Take the band gap of C14H8S2 to be approximately 3.25 eV.

Take the band gap of Na2HC3N3O3 to be 5.06 eV.

Take the band gap of C14H10 to be approximately 3.9 eV.

What is the band gap of Cu6Si6O24H12? It is 3.8 eV.

Cr3Ge is metallic, so its band gap is 0 eV.

The conduction band of Ru2Ge3 (high-temperature) lies 0.34 eV above its valence band.

Cs4GeP4S12 is a wide-gap material. Its band gap is about 3.1 eV.

Sr2CoGe2S6O possesses a band gap of 2.77 eV.

Ba3GeTeS4 has a wider band gap (2.5 eV) than HfGeTe4 (0.6 eV).